CuP₂ possesses a band gap of 1.55 eV.

Mn₃P has no band gap: it is a metal.

OsP₂ is a semiconductor. Its band gap is approximately 1.2 eV.

Sc₆OsTe₂ is a metal, with no band gap.

OsW has no band gap: it is a metal.

Ca₂Os₂O₇'s band gap is about 0.24 eV.

BaOs₄P₁₂ has no band gap: it is a metal.

Another example is OsSbS, with a band gap of about 1.2 eV.

HfOsP is metallic, so its band gap is 0 eV.

OsP₄ has a band gap of 0.4 eV.